The valence and conduction bands of AgHgPS4 are separated by around 2.63 eV. AgYSiS4 exhibits a band gap of 3.18 eV. Ag2SnSe3 is characterized by a band gap of around 0.81 eV. AgBi3S5 is characterized by a band gap of 0.6 eV.